Table 2. Bandgap of some solids
Material	$E_g$ (eV)
lanthanum iodide	3.3
cesium magnesium triiodide (CsMgI3)	4.8